YSi₃Ni is a metallic conductor, and has no energy gap.

CeNiGe₂ is a metal, with no energy gap.

Lanthanum nickel carbide is a metallic conductor, and has no energy gap.

LaNi₂ is a metal, with no energy gap.

The energy gap of UNi₂Ge₂ is 0 eV, as it is metallic.

CeNi₂ is a metallic conductor, and has no energy gap.